What is the band gap of Pb? It has none, as it is a metal.

Ta₃PbS₆ is metallic, so its band gap is 0 eV.

Consider PbSe0.5Te0.5, which has a band gap of around 0.3 eV.

PbTe (Eg = 0.31 eV) is a narrow-gap material.

With a band gap of 1.48 eV, Pb₃Se₂Br₂ is a semiconductor.

Pb₁₄As₆S₂₃ possesses a band gap of approximately 1.38 eV.

Another example is Ag₇PbP₃S₁₂, with a band gap of approximately 2.09 eV.

Rb₄GeP₄Se₁₂ is known to have a band gap of 2.0 eV.

What is the band gap of ZnSnP₁₄? It is 1.6 eV.

Eg(NaMnPO₄) = 5.18 eV.